Laboratory data

In the laboratory, C (P63/mmc, monolayer, monolayer graphene) shows an in-plane stiffness of 309 N/m.